Values from experiment

Si (Fd-3m): Initial slope of the low-temperature indirect (X-like) excitonic gap of Si1-xGex with Ge fraction x: the linear term of a quadratic fit that starts at 1.155 eV in pure Si (negative means Ge narrows the gap) | experimental | value -0.43 eV per unit Ge fraction x